The accepted value for the bandgap of SrZn2P2 is 1.7 eV. Another example is AgZnPS4, with a bandgap of 2.76 eV. Consider ZnBi2O6, which has a bandgap of approximately 1.8 eV. Dizinc titanate ($E_g$ = 3.44 eV) is a wide-gap material. How wide is the bandgap in CsZn0.25W1.75O6? It's 3.5 eV. The valence and conduction bands of Zn0.97Cd0.03Se are separated by 2.66 eV.